Laboratory data

## CuIr2S4 (Fd-3m, 295 K)
Experimental results
unit cell: a = 9.847 Å, 17.05 Å³ per atom

## SiP2 (Pa-3, 298 K)
Experimental results
unit cell: a = 5.707 Å

## C11H8FN3O (Pc, 173 K)
Experimental results
unit cell: 9.96 Å³ per atom

## NaFe3P3O12 (C2/c)
Experimental results
unit cell: 11.54 Å³ per atom

## CoH8C4(NO2)2 (C2/m, 293 K)
Experimental results
unit cell: a = 7.657 Å, b = 8.355 Å, c = 5.497 Å

## FeSiO3 (Pbca, powder, 293 K)
Experimental results
unit cell: c = 9.079 Å

## SrMg2 (P63/mmc)
Experimental results
unit cell: a = 6.484 Å

## Cu0.15Zn0.85Cr2Se4 (Fd-3m, 295 K)
Experimental results
unit cell: a = 10.476 Å